Energy gap
- CoSb2: 0.17 eV
- ZrCo2Zn20: 0 eV
- EuCo2P2: 0 eV
- YCoC: 0 eV
- TbCo9Si4: 0 eV
- Li2Co(WO4)2: 2.96 eV